Task: give the experimental result for Zr0.835Y0.165O1.917 (Fm-3m).
Answer: static permittivity 27.2

Task: give the experimental result for FeSi (P213, 20 K).
Answer: static permittivity 300

Q: What static permittivity has been measured for CrN (Fm-3m)?
A: 53.